ErNi0.96Sb
Gap: 0.1 eV

EuCo2P2
Gap: 0 eV

EuV2BiO8
Gap: 2.64 eV

EuPdIn
Gap: 0 eV

Eu2CuO4
Gap: 1.7 eV

KEuSiS4
Gap: 1.72 eV